For CsMg0.25W1.75O6, $E_g$ = 3.5 eV. CsLi0.2W1.8O6 has a 3.5 eV forbidden gap.